According to lab measurements, NaB3H4O7 (C2/c) has a unit cell of 9.30 Å³ per atom.
In the laboratory, Li2MoF6 (P42/mnm) shows a unit cell of a = 4.686 Å, c = 9.191 Å, 11.21 Å³ per atom.
According to lab measurements, ZnSiPbO4 (Pna21) has a unit cell of a = 8.244 Å, b = 18.963 Å, c = 5.06 Å, 14.13 Å³ per atom.
According to lab measurements, EuCu2As2 (I4/mmm, powder, ThCr2Si2-type body-centred tetragonal, 300 K) has a unit cell of c = 10.168 Å.
In the laboratory, InHg (R-3m) shows a unit cell of a = 3.576 Å, c = 13.068 Å, 24.12 Å³ per atom.
According to lab measurements, CrMo2S4 (Cc) has a unit cell of 16.10 Å³ per atom.
In the laboratory, CeSiO4 (I41/amd) shows a unit cell of a = 6.956 Å, c = 6.195 Å, 12.49 Å³ per atom.
According to lab measurements, UGe2 (Cmmm, orthorhombic, Cmmm setting) has a unit cell of a = 4.04 Å, c = 4.12 Å.
In the laboratory, MnRhBi3 (Cmmm, powder, orthorhombic layered, 100 K) shows a unit cell of a = 8.84 Å, b = 13.653 Å, c = 4.116 Å.
In the laboratory, LaTaN2O (Imma) shows a unit cell of a = 5.709 Å, b = 8.059 Å, c = 5.739 Å.
According to lab measurements, Gd0.73Yb0.1Er0.02Sc0.15VO4 (I41/amd, nanostructure) has a unit cell of a = 7.162 Å, c = 6.321 Å.
According to lab measurements, TbMn2O5 (Pbam, orthorhombic Pbam, 300 K) has a unit cell of a = 7.351 Å.
According to lab measurements, V3Si (Pm-3n, powder, A15 cubic, 300 K) has a unit cell of a = 4.724 Å.
According to lab measurements, Ni3Fe (Pm-3m, 295 K) has a unit cell of a = 3.545 Å.
In the laboratory, RbCuC2 (P4/mmm) shows a unit cell of a = 4.461 Å, c = 4.918 Å, 24.47 Å³ per atom.
In the laboratory, Na2CrFeF7 (C2/c) shows a unit cell of 12.85 Å³ per atom.
According to lab measurements, RbLiF2 (C2/c) has a unit cell of a = 5.83 Å, b = 11.16 Å, c = 7.86 Å.
According to lab measurements, P2H11C2NO7 (P212121, 293 K) has a unit cell of a = 7.459 Å, b = 8.165 Å, c = 13.538 Å, 8.96 Å³ per atom.
According to lab measurements, SrNi4Sn2 (I4/mcm) has a unit cell of a = 7.892 Å, c = 7.748 Å.
In the laboratory, Dy2GaB13H10C4O29 (C2/c, 293 K) shows a unit cell of 11.52 Å³ per atom.
In the laboratory, ZnH4C4O6 (C2/c, 295 K) shows a unit cell of 10.27 Å³ per atom.
In the laboratory, C8H24Br3N4O4Pd (C2, 223 K) shows a unit cell of 9.51 Å³ per atom.
In the laboratory, EuCl2 (Pnma, powder) shows a unit cell of a = 7.526 Å.
In the laboratory, Cr0.8V0.2O2 (P42/mnm) shows a unit cell of a = 4.468 Å, c = 2.896 Å.
In the laboratory, H19C6N7O4 (P-1, 150 K) shows a unit cell of 9.58 Å³ per atom.
In the laboratory, DyFe2.2Al0.8 (P63/mmc) shows a unit cell of a = 5.191 Å, c = 16.639 Å.
In the laboratory, MnCo3 (Im-3m) shows a unit cell of a = 2.85 Å.
In the laboratory, La2CuO4 (Cmce, powder) shows a unit cell of c = 5.405 Å.
In the laboratory, In10Pb6S21 (C2/m) shows a unit cell of 22.53 Å³ per atom.
According to lab measurements, Ca2Co2O5 (Ima2, film, 130 nm) has a unit cell of a = 14.88 Å.
According to lab measurements, Ge3N4 (P63/m, powder) has a unit cell of a = 8.038 Å, c = 3.074 Å.
In the laboratory, RbBiO2 (C2/c) shows a unit cell of a = 8.062 Å, b = 8.389 Å, c = 5.981 Å.